{"formula": "LuErV2O8 (I41/amd)", "source": "experimental", "unit cell": "a = 7.061 Å, c = 6.254 Å"}
{"formula": "C5H6NO4S (P-1)", "source": "experimental", "unit cell": "10.53 Å³ per atom"}
{"formula": "Mn3Cu0.5In0.5N0.83 (Pm-3m, 10 K)", "source": "experimental", "unit cell": "a = 3.948 Å"}
{"formula": "Sc2H6Se3O12 (R3c)", "source": "experimental", "unit cell": "a = 9.648 Å, c = 20.783 Å, 12.14 Å³ per atom"}